Table 9. Forbidden gap of some solids
Material	E_g (eV)
LuNiBC	0
NiC2(SN)2	2.5
NiS	0.15
BaNi2P2	0
Ni12P5	0
Y3Ni	0